It takes 2.61 eV to lift an electron across the band gap of Zn0.92Cd0.08Se.

For Ag2BaGeSe4, the band gap is 1.57 eV.

InSbSe3 possesses a band gap of about 1.1 eV.

Tl2SiSe3 is known to have a band gap of 2.1 eV.